Cu2.03Zn1.04Ge0.66Si0.31Se4 is known to have a forbidden gap of 1.47 eV.

GePb4Se5 is a narrow-gap material with a forbidden gap of around 0.35 eV.

With a forbidden gap of 4.65 eV, Li2GeTeO6 is a wide-gap material.

For Ge3Bi2Te6, $E_g$ = 0.24 eV.